With a band gap of approximately 0.58 eV, Ag3AuTe2 is a semiconductor.

Another example is EuGa2Te4, with a band gap of 1.1 eV.

With a band gap of 0.2 eV, Pb0.8Sn0.2Te is a narrow-gap material.

What is the band gap of RbCuTeS3? It is 1.95 eV.

The accepted value for the band gap of Zn0.88Mn0.12Te is approximately 2.32 eV.

Sn1.03Te exhibits a band gap of about 0.21 eV.

AgTe3 is a metal, with no band gap.

ThTc2 has a band gap of 0 eV. It is a metal.

For Mo0.5Tc0.5, the band gap is zero.

ScTc2 is metallic, so its band gap is 0 eV.